The band gap is 3.75 eV for Sr₂CaTeO₆, 6.05 eV for Na₂Ca₂(CO₃)₃, 2.83 eV for Cd0.5Ca0.5O and 8.0 eV for Li₃PO₄.